Laboratory data

Researchers measured InPtTm (P-62m, along [100], [110] and [010], at 1.6 K, by neutron diffraction, on a powder) and found that its direction of the moments is in the basal plane. When MnNb4S8 (P63/mmc, at 2 K, by magnetometry, on a single crystal) is measured, the direction of the moments is in the basal plane. When Sr3Fe2O5Cl2 (I4/mmm, down to 17 K, by neutron diffraction, on a powder) is measured, the direction of the moments is in the basal plane. When YbNiSn (Pnma, of the Yb moments, tilted from it by 23°, at 2.5 K, by neutron diffraction, on a single crystal, for Yb) is measured, the direction of the moments is mostly along the 7.6 Å axis. When KFeS2 (C2/c, by neutron diffraction) is measured, the direction of the moments is 13.6° from the 5.4 Å axis. When FeNi (P4/mmm) is measured, the direction of the moments is along c. When LuMnO3 (P63cm, by neutron diffraction) is measured, the direction of the moments is in the basal plane. When Pr2CuO4 (I4/mmm, of the Cu moments, by neutron scattering, for Cu) is measured, the direction of the moments is in the basal plane. Researchers measured LiMnPO4 (Pnma, at 5 K, by neutron diffraction, on a single crystal) and found that its direction of the moments is along the 10.5 Å axis. When NaFeAs (P4/nmm, at a low temperature, by neutron diffraction, on a single crystal) is measured, the direction of the moments is in the basal plane. Researchers measured LaMnSbO (P4/nmm, at 1.5 K, by neutron diffraction, on a powder) and found that its direction of the moments is along c. When AlCuHo (P-62m) is measured, the direction of the moments is in the basal plane. When K2V3O8 (P4bm, by neutron diffraction) is measured, the direction of the moments is along c. Researchers measured CeRu2Ge2 (I4/mmm, of the Ce moments, at 2 K, by magnetisation measurements, on a single crystal, for Ce) and found that its direction of the moments is along c. Researchers measured ZrFe2 (Fd-3m) and found that its direction of the moments is along [111]. Researchers measured NdCuSn (P63mc, at a low temperature, by neutron diffraction, on a powder) and found that its direction of the moments is along c. When CaFe2As2 (I4/mmm, the longer in-plane axis of the low-temperature orthorhombic phase, at 10 K, by neutron diffraction, on a single crystal) is measured, the direction of the moments is along [110]. When UAlRh (P-62m, at 2 K, by magnetometry, on a single crystal) is measured, the direction of the moments is along c. Researchers measured PrNi (Cmcm, of the Pr moments, by magnetisation measurements, on a single crystal, for Pr) and found that its direction of the moments is along the 4.37 Å axis. When LiFePO4 (Pnma, with a slight tilt away from it, at 10 K, by neutron diffraction, on a single crystal) is measured, the direction of the moments is along the 6.01 Å axis. Researchers measured TbCuSb2 (P4/nmm, at 1.4 K, by neutron diffraction, on a powder) and found that its direction of the moments is along [110]. Researchers measured InNiTm (P-62m, of the Tm moments, by neutron diffraction, on a polycrystal, for Tm) and found that its direction of the moments is in the hexagonal basal plane, perpendicular to the 3.7 Å axis. When AlMnPt (P63/mmc, below 300 K, by neutron diffraction) is measured, the direction of the moments is in the basal plane. When FeO (Fm-3m, at 80 K, by neutron diffraction) is measured, the direction of the moments is along c (the cubic [111]).